Band gap
- CaAl2S4: 4.63 eV
- BeAl2O4: 9.0 eV
- AlMo3: 0 eV
- Sr3Al2O6: 6.3 eV
- NpAl2: 0 eV
- SrSn0.8Al0.2O3: 4.0 eV
- (Al0.17Ga0.83)2O3: 4.98 eV
- Al0.08In1.92Se3: 1.8 eV
- ZrAl2: 0 eV
- AlPO4: 8.1 eV